The gap is 0.19 eV for As0.41P0.59 and 2.02 eV for cadmium diphosphide.